The band gap in Ba2MnO2Ag1.86Se2 amounts to around 1.18 eV. What is the band gap of Ti4MnBi2? It has none, as it is a metal. Take the band gap of manganese monotelluride (MnTe) to be 1.3 eV. Manganous fluoride (MnF2)'s band gap is about 9.0 eV. Manganese germanium nitride possesses a band gap of around 2.5 eV. How wide is the band gap in Mn4Si7? It's approximately 0.6 eV.